For CaPtAs, the bandgap is zero. Ca2GeGa2S6O is a wide-gap material with a bandgap of 3.15 eV. Take the bandgap of Ca3Mn2O7 to be 1.29 eV. The bandgap of Ca2Al3Si4 is 0 eV, as it is metallic. CaTa4O11 is characterized by a bandgap of around 4.4 eV. For CaFeOS, $E_g$ = 1.43 eV.